Values from experiment

Li3InP2 (I41/acd, tetragonal, supertetrahedral network, 150 K) by measurement -> unit cell a = 12 Å, c = 23.92 Å